GdFe2BiO6 possesses a band gap of around 1.8 eV. What is the band gap of K2FeGe3Se8? It is 1.95 eV. In2FeS3.6Se0.4 is known to have a band gap of 1.33 eV. For PbFe2Te4, Eg = 0.55 eV.